Cd2P3Cl and Cs4GeP4S12 have band gaps of 1.87 and 3.1 eV, respectively. Another example is MnP4 (C2/c), with a band gap of around 0.28 eV. Lanthanum cobalt phosphide oxide is a metal ($E_g$ = 0 eV). Another example is germanium phosphide, with a band gap of approximately 0.9 eV. ZnSnP14 is characterized by a band gap of 1.6 eV. AgHgPS4 possesses a band gap of 2.63 eV. Cadmium phosphorus triselenide (Cd2P2Se6) is characterized by a band gap of 2.28 eV. With a band gap of around 1.35 eV, copper selenophosphate is a semiconductor. With a band gap of 1.18 eV, FeSi4P4 is a semiconductor.